Table 3. Gap of some solids
Material	E_g (eV)
CsGaSnS₄	3.02
S	2.6
LaS₃Y	2.0
KB₃P₂S₁₀	3.49